{"formula": "FeSi (P213): Co fraction x in Fe1-xCoxSi at which the low-temperature indirect band gap, which shrinks from 10 meV in pure FeSi as Co is added, is found to have closed", "source": "experimental", "value [fraction of Fe sites holding Co]": 0.05}